Band gap
- InSbMoO6: 2.9 eV
- Ce2IrIn8: 0 eV
- CdAlInS4: 3.2 eV
- NaIn5S8: 2.4 eV